{"formula": "HgI (I4/mmm, 295 K): Relative frequency shift (1/ν)dν/dP of the A1g Hg-Hg stretching mode at 113 cm-1 of Hg2I2 per kbar of hydrostatic pressure, in the tetragonal phase below 9 kbar at room temperature (positive: stiffens on compression)", "source": "measured", "value [1e-3 1/kbar]": 3.8}
{"formula": "HgI (I4/mmm, 295 K): Relative pressure coefficient (1/ν)(dν/dP) of the librational Eg Raman mode of Hg2I2 (31 cm-1 at ambient pressure), under hydrostatic pressure in the tetragonal phase below 9 kbar, at room temperature; negative means the mode softens on compression", "source": "measured", "value [1e-3 1/kbar]": -4.8}
{"formula": "MnV2O4 (Fd-3m, polycrystal): relative change of the magnetic ordering temperature with pressure, d(ln T_N)/dP", "source": "measured", "value [1e-3 1/kbar]": 5.6}